Values from experiment

When NbC (Fm-3m, polycrystal, load 0.05 N, 300 K) is measured, the nanoindentation hardness is 17 GPa. When B12P2 (R-3m, polycrystal) is measured, the nanoindentation hardness is 31.3 GPa. When Ti0.71V0.29C (Fm-3m, load 0.006 N) is measured, the nanoindentation hardness is 32.9 GPa. When V2AlC (P63/mmc) is measured, the nanoindentation hardness is 8.8 GPa. When Zr0.852Y0.148O1.926 (Fm-3m, 97.3% dense, load 0.009 N) is measured, the nanoindentation hardness is 17.3 GPa. Researchers measured GaP (F-43m) and found that its nanoindentation hardness is 11 GPa. When CaCO3 (Pnma, (013) face, load 0.001 N) is measured, the nanoindentation hardness is 4.36 GPa. Researchers measured Ti2.08Ni2Sn0.92 (P42/mnm, load 0.01 N, 295 K) and found that its nanoindentation hardness is 11 GPa. Researchers measured Ta0.78V0.22C (Fm-3m, load 0.006 N) and found that its nanoindentation hardness is 34.6 GPa. Researchers measured Al2.9285Ni2.0495Fe0.022 (P-3m1, load 0.05 N) and found that its nanoindentation hardness is 15.05 GPa. When ErFeB4 (Pbam, polycrystal, load 0.594 N) is measured, the nanoindentation hardness is 19 GPa.